Experimental results

As measured, NaVO3 (C2/c) is found to have a melting point of 903 K.